Measured properties

composition	thermal conductivity (measured) [W/(m K)]
LiF (Fm-3m, 300 K)	17.6
SrSnO3 (Pnma, film, 350 nm, 295 K)	4.4
IrSb3 (Im-3, 300 K)	16
SnTe (Fm-3m, polycrystal, subtracted, 295 K)	2.02